Cu3NbS3.2Se0.8 is known to have a band gap of around 2.43 eV.

Another example is CuAlGeSe₄, with a band gap of approximately 2.25 eV.

YbCuGe is a metal ($E_g$ = 0 eV).

CuNbO₃ (monoclinic) is characterized by a band gap of about 2.0 eV.

The band gap of CuIn₅Te₈ is approximately 0.94 eV.

With a band gap of 1.44 eV, CuBiSCl₂ is a semiconductor.

The valence and conduction bands of Cu(NCS)₂ are separated by about 1.3 eV.

NaHfCuS₃ is a semiconductor. Its band gap is 1.5 eV.

The valence and conduction bands of ScCuCa0.03O2 are separated by 3.9 eV.

With a band gap of about 0.88 eV, Cu₃YSe₃ is a semiconductor.